| Material | Eg (eV) |
|---|---|
| Mg0.375Mn0.625GeN2 | 2.7 |
| Mn3SnC | 0 |